CeSbSe₂O is known to have a band gap of 0.6 eV. Na₈Mn₂(Ge₂Se₆)₂'s band gap is 1.95 eV. The conduction band of Ba3In2O5Cu2S1.5Se0.5 lies around 1.65 eV above its valence band. Na₄SnSe₄'s band gap is 2.17 eV.